| Compound | Gap (eV) |
|---|---|
| SrCdSnSe₄ | 1.54 |
| Ce₄Se₃O₄ | 1.69 |
| InSbSe₃ | 1.1 |
| silver indium selenide (AgInSe₂) | 1.23 |
| copper aluminium diselenide (CuAlSe₂) | 2.67 |
| hafnium diselenide | 1.13 |